Reported measurements

| composition | value [cation %], lab-measured |
|---|---|
| In2O3 (Ia-3, powder, 1648 K): Equilibrium solubility limit of Sn on the In sites of In2O3 at 1375 °C, as Sn/(In+Sn); it rises with temperature | 3 |